The band gap in rubidium germanium trichloride (RbGeCl3) amounts to 3.9 eV. Cu2GeS2.4Se0.6 is a semiconductor whose band gap is approximately 1.57 eV.